ZnAsO5 (P-1) by measurement -> unit cell 14.88 Å³ per atom
Pt0.75Ag0.25 (Fm-3m, nanostructure) by measurement -> unit cell a = 3.965 Å
Zn0.9931Sn0.0069O (P63mc, nanostructure) by measurement -> unit cell a = 3.24 Å, c = 5.198 Å
H9C6N2ClO2 (Pca21, 296 K) by measurement -> unit cell a = 13.445 Å, b = 6.382 Å, c = 9.727 Å, 10.43 Å³ per atom
DyRu3C (Pm-3m, powder) by measurement -> unit cell a = 4.124 Å
Ca2B5H7O13 (P21/c) by measurement -> unit cell 8.66 Å³ per atom
Cs2Ti0.1Sn0.9Br6 (Fm-3m) by measurement -> unit cell a = 10.831 Å
Nb2CoP6O21 (P21/c) by measurement -> unit cell 13.07 Å³ per atom